The band gap is 0 eV for BiPdSe, 1.8 eV for CuBi(WO4)2, 1.69 eV for CeV2BiO8 and 3.3 eV for barium bismuth titanate (BaBi4Ti4O15).